| Crystal | Eg (eV) |
|---|---|
| Fe1.4Ga0.6O3 | 2.46 |
| CeGa₂ | 0 |
| Ga2Se0.3Te2.7 | 1.15 |
| lithium gallium diselenide | 3.57 |
| Ga1.4In0.6O3 | 3.98 |
| Cu0.11Li0.89GaO2 | 3.0 |
| CuAlGaO₄ | 1.87 |
| CdGaInS₄ | 2.58 |
| NdGa₂ | 0 |
| Ga2Se0.6Te2.4 | 1.2 |